| Compound | Band gap (eV) |
|---|---|
| RuTe2 | 0.25 |
| Sr2Ni0.6Zn0.4TeO6 | 3.8 |
| Ba3Ge2O4Te3 | 2.08 |
| BaCuTeF | 2.3 |
| LiCu3TiTe4 | 1.34 |
| GaSe0.32Te0.68 | 1.77 |
| Cs2TeI6 | 1.5 |
| MnTe | 1.3 |
| BiTeBr | 0.62 |
| Rb2TeI6 | 1.43 |